The gap is 1.06 eV for LiAsSe2, 1.0 eV for Cu3AsS3, 0.17 eV for As0.72P0.28, 1.55 eV for cadmium silicon arsenide, 1.2 eV for RuAsS and 0.9 eV for zinc monoarsenide.